SrPtAs
Band gap: 0 eV

CsBaAsS4
Band gap: 2.91 eV